Some typical values of the gap are 1.69 eV for In1.6Ga0.4HgSe4, 3.98 eV for Ga1.4In0.6O3, 4.88 eV for (Al0.11Ga0.89)2O3, 2.75 eV for Bi₂Ga₄O₉, 5.6 eV for LiGaO₂ and 2.41 eV for Cu0.59Ga0.575Ge0.42S2.